| Material | Gap (eV) |
|---|---|
| CePt5 | 0 |
| PtTa | 0 |
| MnPt | 0 |
| ThPt2 | 0 |